Experiment gives CsGdZnS3 (Cmcm) a band gap of 3.7 eV.
Experiment gives CuCl (F-43m) a band gap of 3.4 eV.
Experiments find that Bi2MoO6 (Pca21, nanostructure, orthorhombic koechlinite (Aurivillius), UV-Vis absorption spectroscopy) has a band gap of 2.8 eV.
Experiment gives BiSbTeSe2 (R-3m, onset of infrared transmittance, 300 K) a band gap of 0.2 eV.
Experiment gives Bi2S3 (Pnma, nanostructure, orthorhombic, UV-vis absorption) a band gap of 1.6 eV.
Experiments find that In1.6Ga0.4HgSe4 (I-4, experimental column of Table 2) has a band gap of 1.7 eV.
Experiments find that Ge2Sb2Te4Se (R-3m, FTIR reflectance and ellipsometry) has a band gap of 0.6 eV.
Experiments find that TlSbP2S6 (P21, powder, diffuse reflectance) has a band gap of 2.3 eV.
Experiments find that Y2Na0.30O2.92 (C2/m, film, optical absorption) has a band gap of 6.1 eV.
Experiment gives KBiS2 (Fm-3m, diffuse reflectance) a band gap of 1.2 eV.
Experiments find that Ga4SnSe7 (Pc) has a band gap of 2.5 eV.
Experiment gives Te (P3221) a band gap of 0.3 eV.